Table 5. Band gap of some solids
Material	$E_g$ (eV)
La0.92Bi1.08S3	0.98
Na2SrSnS4	3.12
Na6Si3S8O	3.57
LiGaSiS4	4.11